Pr2Te4O11 (C2/c) | lab-measured | unit cell 15.30 Å³ per atom
InFeO3 (P63/mmc, 296 K) | lab-measured | unit cell a = 3.327 Å, c = 12.175 Å, 11.67 Å³ per atom
Lu(Fe2Ge)2 (Pnnm, polycrystal, 1.5 K) | lab-measured | unit cell a = 7.105 Å
HgC6N5H5S2 (C2/c, 298 K) | lab-measured | unit cell 14.20 Å³ per atom
YCuMg (P-62m) | lab-measured | unit cell a = 7.445 Å, c = 3.995 Å
ZrO2 (P21/c) | lab-measured | unit cell 11.74 Å³ per atom
CsPr2Ag3Te5 (Cmcm, 293 K) | lab-measured | unit cell a = 4.62 Å, b = 16.232 Å, c = 18.835 Å, 32.10 Å³ per atom
LaFeAsO (P4/nmm) | lab-measured | unit cell c = 8.758 Å
YbH7C2P2O8 (P-1, 173 K) | lab-measured | unit cell 10.39 Å³ per atom
U2NiP2H24O24 (P-1) | lab-measured | unit cell 10.12 Å³ per atom
BaY2CuO5 (Pnma) | lab-measured | unit cell a = 12.176 Å, b = 5.659 Å, c = 7.133 Å, 13.65 Å³ per atom
GaS (P63/mmc, 2H hexagonal (beta)) | lab-measured | unit cell a = 3.587 Å, c = 15.504 Å
Li6Zr2O7 (C2/c) | lab-measured | unit cell 10.46 Å³ per atom
NdP5O14 (P21/c, 140 K) | lab-measured | unit cell 12.80 Å³ per atom
YVO4 (I41/amd, powder) | lab-measured | unit cell a = 7.119 Å, c = 6.29 Å
BaMgF4 (Cmc21, powder, 295 K) | lab-measured | unit cell a = 4.129 Å, b = 14.513 Å, c = 5.818 Å